$E_g$(Cu₆GeWSe₈) = 1.59 eV.

CsH₃(SeO₃)₂ is a wide-gap material with a band gap of approximately 4.77 eV.

With a band gap of 2.2 eV, ZnGa₂Se₄ is a semiconductor.

Sc₂Se₃ has a band gap of about 2.13 eV.

With a band gap of around 4.2 eV, BeSe is a wide-gap material.

Mo₆Se₈ is a metal, with no band gap.

K2Mg0.5Zn2.5Se4 is a wide-gap material whose band gap is about 3.06 eV.

How wide is the band gap in EuCdGeSe₄? It's 2.25 eV.

Pd₂Se has a band gap of 0 eV. It is a metal.

For CsCdTbSe₃, $E_g$ = 2.67 eV.